Ti0.99Sn0.01O2 is known to have an energy gap of around 3.32 eV. The conduction band of lead selenate (PbSeO4) lies around 4.3 eV above its valence band. Lithium ditungstate has a 4.03 eV energy gap. It takes 8.5 eV to lift an electron across the energy gap of beryllium orthosilicate (Be2SiO4). AgAl0.2Ga0.8O2 ($E_g$ = 2.31 eV) is a semiconductor. BaIn2O4 is a semiconductor. Its energy gap is 2.8 eV.